Lu2NiMnO6 is known to have a band gap of 1.56 eV. LaNiC2 is metallic, so its band gap is 0 eV. Ni3Si has no band gap: it is a metal. UAl3Ni2 is a metal (E_g = 0 eV).